When MoS2 (R3m, 3-layer polytype) is measured, the elastic constant C44 is 17 GPa. Researchers measured Al2O3 (R-3c, 300 K) and found that its elastic constant C44 is 147 GPa. When LaF3 (P-3c1) is measured, the elastic constant C44 is 34 GPa. Researchers measured MgF2 (P42/mnm, 300 K) and found that its elastic constant C44 is 57 GPa. When InAs (F-43m, 293 K) is measured, the elastic constant C44 is 40 GPa. Researchers measured Ca5P3O12F (P63/m) and found that its elastic constant C44 is 43 GPa. When Tb3Ga5O12 (Ia-3d, 1.4 K) is measured, the elastic constant C44 is 97 GPa. When Fe0.272Ni0.728 (Fm-3m) is measured, the elastic constant C44 is 119 GPa. When Ta0.36W0.64 (Im-3m, 298 K) is measured, the elastic constant C44 is 106 GPa. Researchers measured NdScO3 (Pnma) and found that its elastic constant C44 is 90 GPa. Researchers measured CsPbBr3 (Pm-3m, at 420 K, by inelastic neutron scattering, on a single crystal) and found that its elastic constant C44 is 2.5 GPa. When Ge (Fd-3m, 300 K) is measured, the elastic constant C44 is 67 GPa. When Fe0.71Ni0.29 (Fm-3m) is measured, the elastic constant C44 is 113 GPa. When BP (F-43m, film) is measured, the elastic constant C44 is 160 GPa. Researchers measured SiO2 (P3221, 296 K) and found that its elastic constant C44 is 58 GPa. When Nb0.75Mo0.25 (Im-3m, 298 K) is measured, the elastic constant C44 is 32 GPa. Researchers measured Sr (Fm-3m) and found that its elastic constant C44 is 9.9 GPa. Researchers measured Ag (Fm-3m, 300 K) and found that its elastic constant C44 is 46 GPa.